Energy gap
- Ti0.997V0.003O2: 3.16 eV
- Ag5IO6: 1.4 eV
- In2O3(ZnO)3: 2.6 eV
- CH4N2O: 6.18 eV
- Zn3V2TeO10: 2.96 eV
- Hg(CNO)2: 4.4 eV